Another example is CsPbBr1.2Cl1.8, with a forbidden gap of 2.65 eV.

Sr2ZnO2Cl2 exhibits a forbidden gap of 3.66 eV.

Cs5Cu3Cl6I2 exhibits a forbidden gap of 3.74 eV.

Titanium(III) oxide chloride has a 1.8 eV forbidden gap.